Lead(II) selenide is known to have a band gap of around 0.27 eV.

Pb₃Th is a metal, with no band gap.

CsPbBr2.4Cl0.6 has a band gap of approximately 2.41 eV.

What is the band gap of Pb0.6Ge0.4Se? It is around 0.4 eV.

Eg(Pb₇Bi₄Se₁₃) = 0.29 eV.

PbBi0.4Sb1.6Te4 exhibits a band gap of about 0.16 eV.